Table 1. Bandgap of some solids
Material	Eg (eV)
ytterbium(II) selenide	1.35
KGaGeSe4	2.32